Table 8. Energy gap of some solids
Material	$E_g$ (eV)
Hg3Bi2S2Cl8	3.26
Cd4HgTe5	1.05
C4H19Cs19Hg7N4Se19	2.1
HgSb4S8	1.68
K2Hg3Sn2S8	2.4
AgHgPS4	2.63
Cu2HgSnSe4	0.17
Rb2Hg6S7	1.55
Cd0.2595Hg0.7405Te	0.16
Cs2Hg6S7	1.63